Dy₂O₃ has a band gap of 5.0 eV. YMnO₃ possesses a band gap of about 1.28 eV. How wide is the band gap in KH₃(SeO₃)₂? It's 4.88 eV. CeO₂ (Eg = 3.2 eV) is a wide-gap material. With a band gap of about 2.67 eV, PbSbO₂Br is a semiconductor. Li₂Nd₂Ti₃O₁₀ (Eg = 3.65 eV) is a wide-gap material. The band gap of SbNbO₄ is 3.1 eV. Take the band gap of LaHfO₂N to be approximately 3.35 eV. The band gap in Pb₂BO₃Br amounts to approximately 3.33 eV. Take the band gap of MnO₂ (β) to be 0.26 eV.